Ti6Sn5 is a metal ($E_g$ = 0 eV).

Ge0.914Sn0.086's band gap is 0.59 eV.